Reported measurements

BH2N (P43212) was studied experimentally, and its melting point equals 215 K.